Measured properties

Experiments find that SnSe (Pnma, 298.15 K) has a heat capacity of 51.76 J/(mol K).
Experiment gives PrPO4 (P21/c, 298 K) a heat capacity of 106 J/(mol K).
Experiments find that UH4O5 (Pbcn, powder, orthorhombic schoepite, 298 K) has a heat capacity of 172.1 J/(mol K).
Experiments find that SiO2 (C2/c, 298.15 K) has a heat capacity of 45.45 J/(mol K).
Experiment gives BaMoO4 (I41/a, 298.15 K) a heat capacity of 118.4 J/(mol K).
Experiments find that BaO (Fm-3m, 298.15 K) has a heat capacity of 47.3 J/(mol K).
Experiments find that LaCd3As3 (P63/mmc, hexagonal ScAl3C3-type, 300 K) has a heat capacity of 170 J/(mol K).
Experiment gives TaS2 (P-3m1, 295 K) a heat capacity of 76.71 J/(mol K).
Experiments find that ZrF4 (C2/c, 298.15 K) has a heat capacity of 103.7 J/(mol K).
Experiment gives CsPbCl3 (Pnma, 298 K) a heat capacity of 121.4 J/(mol K).
Experiment gives MoSe2 (P63/mmc, 298.15 K) a heat capacity of 68.61 J/(mol K).
Experiments find that U3O8 (Amm2, 298.15 K) has a heat capacity of 238.4 J/(mol K).
Experiments find that Am (P63/mmc, 298.15 K) has a heat capacity of 25.5 J/(mol K).
Experiment gives Mg2SiO4 (Pnma, 298.15 K) a heat capacity of 118.5 J/(mol K).
Experiments find that Au (Fm-3m, 298.15 K) has a heat capacity of 25.4 J/(mol K).
Experiment gives CuBr (F-43m, 300 K) a heat capacity of 54.8 J/(mol K).